Laboratory data

As measured, MnAlCu2 (Fm-3m, at 4.2 K) is found to have a spin stiffness of 167 meV Å².
Co3Sn2S2 (R-3m, for spin waves along c, at 8 K, by inelastic neutron scattering, on co-aligned single crystals) was studied experimentally, and its spin stiffness equals 237 meV Å².